Table 5. Band gap of some solids
Material	Eg (eV)
GaP0.2As0.8	1.65
BaFe2As2	0
Hg3AsS4Cl	2.41
BAs	1.82
ZnAs	0.9
LiAsSe2	1.06
In0.99Ga0.01As	0.41
AlAs	2.16
As2Se3	2.1
BaZn2As2	0.23